It takes around 1.08 eV to lift an electron across the band gap of PbIn₆Te₁₀. Dicopper telluride exhibits a band gap of about 1.04 eV. The valence and conduction bands of NdCuTeO are separated by 2.26 eV. CsCdTmTe₃ is a semiconductor with a band gap of about 2.01 eV. CuTeI has a 1.4 eV band gap. RbCuTeS₃ possesses a band gap of 1.95 eV.